Experimental results

formula	electron mobility (measured) [cm²/(V s)]
VFe0.90Sb (F-43m, 1.6e+20 carriers per cm³, Hall, 300 K)	41
MgIn2O4 (Fd-3m, film, 2.1e+21 carriers per cm³, Hall, 295 K)	14
(CH(NH2)2)2SnI6 (Fm-3m, polycrystal, 7e+13 carriers per cm³, Hall, 300 K)	0.36
PbO (P4/nmm, Hall, 300 K)	100
Al0.7Ga0.3N (P63mc, 6.2e+17 carriers per cm³, Hall, 295 K)	21
CoAs2 (P21/c, 2.8e+18 carriers per cm³, Hall, 295 K)	45.5
Cd2SnO4 (Fd-3m, film, 2e+20 carriers per cm³, Hall, 295 K)	65
AgIn5Se8 (P-42m, polycrystal, 98% dense, 1.8e+16 carriers per cm³, Hall, 295 K)	498
ZrNiSn (F-43m, polycrystal, Hall, 295 K)	25
Cu3N (Pm-3m, film, 295 K)	200
In2Se3 (P61, film, 400 nm, Hall, 295 K)	60
V0.87CoSb (F-43m, 95% dense, 1.1e+22 carriers per cm³, Hall, 295 K)	1.2
SnSe2 (P-3m1, 2.3e+18 carriers per cm³, in the basal plane, Hall, 300 K)	31.6
GaAs (F-43m, 300 K)	8500
FeS2 (Pa-3, Hall, 300 K)	250
PbTe (Fm-3m, 295 K)	1400
CrN (Fm-3m, film, 75 nm, Hall, 295 K)	19
Ta3N5 (Cmcm, film, 6e+19 carriers per cm³, Hall, 295 K)	1.72
ZnSe (F-43m, 295 K)	550
CuAgSe (Pmmn, polycrystal, 3.1e+18 carriers per cm³, Hall, 300 K)	2204
GaN (P63mc, Hall, 295 K)	1265
AgInS2 (I-42d, 4e+15 carriers per cm³, Hall, 295 K)	64
Cd0.945W0.055O (Fm-3m, film, 6.4e+20 carriers per cm³, Hall, 295 K)	22.5
SnSe2 (P-3m1, 4e+18 carriers per cm³, in the basal plane, Hall, 295 K)	40